Copper(I) chromite is characterized by a bandgap of 3.2 eV. Cs2WO1.3Cl4.7 is a semiconductor with a bandgap of 1.35 eV. KTiNbO5 possesses a bandgap of around 3.6 eV. Tricalcium tungstate (Ca3WO6) is known to have a bandgap of 3.6 eV. It takes about 5.95 eV to lift an electron across the bandgap of gadolinium oxyorthosilicate (Gd2SiO5). Zn4B6O12Se is a wide-gap material with a bandgap of around 4.42 eV. What is the bandgap of sodium antimonate? It is around 3.6 eV. The bandgap of AgScO2 is 3.8 eV. Ca2Ge7O16 has a 5.5 eV bandgap. For ytterbium ferrite, the bandgap is approximately 2.1 eV.